Band-gap energy
- In2FeS4: 1.38 eV
- Pd16S7: 0 eV
- PbSnS2: 1.05 eV
- AlSb: 1.6 eV
- Sb2PbO6: 3.54 eV
- Ga0.877In0.123As0.112Sb0.888: 0.58 eV